Experiments find that NdN (Fm-3m, by neutron diffraction, on a powder, for Nd) has an ordered moment of 2.69 μB.